Reported measurements

In the laboratory, FeF2 (P42/mnm, 298 K) shows an elastic constant C12 of 92.75 GPa. According to lab measurements, DyVO4 (I41/amd) has an elastic constant C12 of 50 GPa. According to lab measurements, MoPbO4 (I41/a) has an elastic constant C12 of 63.2 GPa. In the laboratory, LiTaO3 (R3c, at constant electric field, at about 296 K, from ultrasonic velocities, on a single crystal) shows an elastic constant C12 of 46.5 GPa. According to lab measurements, Mg0.982Mn0.018O2H2 (P-3m1) has an elastic constant C12 of 42.1 GPa. In the laboratory, GaP (F-43m, 300 K) shows an elastic constant C12 of 63.98 GPa. In the laboratory, CdS (P63mc) shows an elastic constant C12 of 52.12 GPa. According to lab measurements, SnO2 (P42/mnm) has an elastic constant C12 of 177.2 GPa. In the laboratory, BP (F-43m, film) shows an elastic constant C12 of 100 GPa. According to lab measurements, Li2B4O7 (I41cd) has an elastic constant C12 of 1.1 GPa. According to lab measurements, Fe2.925Ca0.081Mg0.069Al1.9Si3O12 (Ia-3d, 298 K) has an elastic constant C12 of 111.3 GPa. According to lab measurements, ZrSiO4 (I41/amd) has an elastic constant C12 of 70.3 GPa. According to lab measurements, W (Im-3m, 295 K) has an elastic constant C12 of 205.1 GPa. According to lab measurements, CaO (Fm-3m, 298 K) has an elastic constant C12 of 62.4 GPa. In the laboratory, CaO (Fm-3m) shows an elastic constant C12 of 58.1 GPa. In the laboratory, FeTi (Pm-3m, B2 (CsCl type)) shows an elastic constant C12 of 86 GPa. In the laboratory, Fe1.087Ni2.913 (Fm-3m) shows an elastic constant C12 of 144.4 GPa. According to lab measurements, Fe0.696Ni0.304 (Fm-3m) has an elastic constant C12 of 84 GPa. According to lab measurements, Fe84.59Ga15.4N0.01 (Im-3m) has an elastic constant C12 of 144.3 GPa. In the laboratory, ReB2 (P63/mmc, hexagonal ReB2 type, 295 K) shows an elastic constant C12 of 192 GPa. In the laboratory, Fe (Im-3m, 300 K) shows an elastic constant C12 of 135.4 GPa. In the laboratory, MgSiO3 (Pnma, orthorhombic perovskite (Pbnm), (Pbnm setting, 300 K) shows an elastic constant C12 of 137 GPa. In the laboratory, NdGaO3 (Pnma, 77 K) shows an elastic constant C12 of 133.2 GPa. In the laboratory, NaBrO3 (P213, 77 K) shows an elastic constant C12 of 19.8 GPa.